It takes 4.12 eV to lift an electron across the band gap of KPb2Br5. CsPbBr2Cl exhibits a band gap of 2.57 eV. Cesium antimony bromide is characterized by a band gap of 2.36 eV. Cs3Bi1.6Sb0.4Br9 has a band gap of 2.52 eV.